Pb0.88Ge0.12Se
Band gap: 0.28 eV

GeSnS3
Band gap: 2.23 eV

MnGeN2
Band gap: 2.5 eV

Ag4Ge
Band gap: 0 eV

MgGeP2
Band gap: 2.0 eV

Cs2ZnGe3S8
Band gap: 3.32 eV

YFe2Ge2
Band gap: 0 eV

Ag8GeTe6
Band gap: 0.43 eV

Y3Os4Ge13
Band gap: 0 eV

Ag0.5Ga0.5Ge0.5Se2
Band gap: 1.86 eV